RhZr2
Band gap: 0 eV

Ca3B6Rh8
Band gap: 0 eV